Experimental results

Measurements on SrClF (P4/nmm) yield an elastic constant C44 of 28.7 GPa.
By experiment, one obtains for MgO (Fm-3m, rock salt, 300 K) an elastic constant C44 of 152.8 GPa.
By experiment, one obtains for LiNbO3 (R3c, trigonal ferroelectric, point group 3m, 298 K) an elastic constant C44 of 59.5 GPa.
By experiment, one obtains for FeTi (Pm-3m, B2 (CsCl type)) an elastic constant C44 of 74.9 GPa.
By experiment, one obtains for Ho2Ti2O7 (Fd-3m, at room temperature, by resonant ultrasound spectroscopy, on a single crystal) an elastic constant C44 of 97.7 GPa.
Measurements on Tl3AsSe3 (R3m) yield an elastic constant C44 of 8.15 GPa.
Measurements on Zr(WO4)2 (P213, 0 K) yield an elastic constant C44 of 29.4 GPa.
Measurements on Os (P63/mmc, 300 K) yield an elastic constant C44 of 259.2 GPa.
By experiment, one obtains for Fe78.9Ga21.1 (Im-3m) an elastic constant C44 of 123.1 GPa.
Measurements on MoS2 (P63/mmc, extrapolated to the bulk, at room temperature, by Raman spectroscopy of interlayer modes, on thin flakes of 2 to 13 layers) yield an elastic constant C44 of 18.1 GPa.
By experiment, one obtains for NbSi2 (P6222) an elastic constant C44 of 145.3 GPa.
Measurements on BaTiO3 (P4mm) yield an elastic constant C44 of 56.2 GPa.
Measurements on C (P63/mmc, 300 K) yield an elastic constant C44 of 4.95 GPa.
Measurements on Fe0.71Ni0.29 (Fm-3m) yield an elastic constant C44 of 113.5 GPa.
By experiment, one obtains for Si (Fd-3m, 298 K) an elastic constant C44 of 79.51 GPa.
By experiment, one obtains for CaNdGa3O7 (P-421m, 295 K) an elastic constant C44 of 38 GPa.
By experiment, one obtains for LiNbO3 (R3c, 296 K) an elastic constant C44 of 59.73 GPa.
By experiment, one obtains for KMgF3 (Pm-3m) an elastic constant C44 of 49.83 GPa.
By experiment, one obtains for KN3 (I4/mcm) an elastic constant C44 of 8.8 GPa.
By experiment, one obtains for RbCdF3 (Pm-3m) an elastic constant C44 of 20.4 GPa.
By experiment, one obtains for NaBr (Fm-3m, 300 K) an elastic constant C44 of 9.95 GPa.
Measurements on Bi12TiO20 (I23, 295 K) yield an elastic constant C44 of 24 GPa.
Measurements on AgBr (Fm-3m, 300 K) yield an elastic constant C44 of 7.2 GPa.
Measurements on Mg2Ge (Fm-3m) yield an elastic constant C44 of 46.5 GPa.
Measurements on NaAl(SiO3)2 (C2/c) yield an elastic constant C44 of 88 GPa.
By experiment, one obtains for Ti3Al (P63/mmc) an elastic constant C44 of 62.4 GPa.
By experiment, one obtains for NbTiV (Im-3m) an elastic constant C44 of 35.6 GPa.
By experiment, one obtains for ZrSiO4 (I41/amd, zircon, 293 K) an elastic constant C44 of 113.5 GPa.
Measurements on Fe0.2245Ni0.7755 (Fm-3m, 4 K) yield an elastic constant C44 of 127.7 GPa.
By experiment, one obtains for Bi2Fe4O9 (Pbam, 295 K) an elastic constant C44 of 53.7 GPa.
By experiment, one obtains for NaCl (Fm-3m, B1 rocksalt, 300 K) an elastic constant C44 of 12.8 GPa.
Measurements on Ta (Im-3m, 298 K) yield an elastic constant C44 of 82.47 GPa.